Indium gallium zinc oxide is characterized by a band gap of approximately 3.5 eV. The band gap of BiMn2O5 (1.2 eV) is narrower than that of neodymium orthochromite (NdCrO3) (3.1 eV). E_g(distrontium cuprate (Sr2CuO3)) = 1.5 eV. Ag5Pb2O6 is a metal (E_g = 0 eV). Na3BiO4 is known to have a band gap of about 2.61 eV.